- Mn3ReO6 (P21/c, 120 K): unit cell (measured) a = 5.271 Å
- CuP2H4O4 (Pbca, 100 K): unit cell (measured) a = 5.301 Å, b = 6.232 Å, c = 14.243 Å, 10.69 Å³ per atom
- K2Li4UO6 (P-3m1): unit cell (measured) a = 6.193 Å, c = 5.338 Å